Ga3Zr5 is a metal, with no band gap.

For ZrAs, the band gap is zero.

LaZrO2N is a semiconductor whose band gap is about 2.8 eV.

It takes about 1.46 eV to lift an electron across the band gap of ZrSSe.